How wide is the band gap in GaSe0.32Te0.68? It's around 1.77 eV. For Ba3In2O5Cu2S1.5Se0.5, the band gap is 1.65 eV. Fe₃Se₄ has no band gap: it is a metal. $E_g$(K₄GeSe₄) = 2.46 eV. BiPdSe is a metal, with no band gap. Consider NaH₃(SeO₃)₂, which has a band gap of about 4.95 eV. Cu₂CdGeSe₄'s band gap is 1.2 eV. CsH₃(SeO₃)₂ is a wide-gap material whose band gap is 4.77 eV. What is the band gap of Mo₆Se₈? It has none, as it is a metal. Tl₂In₂SeS₃'s band gap is approximately 2.19 eV.